Distrontium divanadate is characterized by a gap of about 2.97 eV.

For Ba0.4Sr0.6Nb2O6, Eg = 3.35 eV.

Eg(strontium bromoiodide (SrIBr)) = 5.7 eV.

SrP2 is known to have a gap of 1.3 eV.

Sr2GeGa2S6O is a wide-gap material with a gap of 3.15 eV.

Take the gap of Sr2Cu(ClO)2 to be 2.0 eV.

SrCd2P2 is a semiconductor with a gap of 1.29 eV.

SrGeO3 (Pm-3m) exhibits a gap of 2.7 eV.

Sr2MnGe2OS6 is known to have a gap of about 3.2 eV.

Another example is Ca2.5Sr0.5Ti2O7, with a gap of 3.9 eV.